Experimental results

| composition | value [1e-4 strain], measured |
|---|---|
| GaN (P63mc, film): Out-of-plane strain along [11-20] of GaN compressed in the (11-20) plane by -4.01e-4 along [1-100] and -9.05e-4 along [0001]; positive is tensile (uncertainty 0.8e-4) | 4.32 |